CoCr₂O₄ possesses an energy gap of around 2.5 eV. Consider PbCO₃, which has an energy gap of approximately 4.4 eV.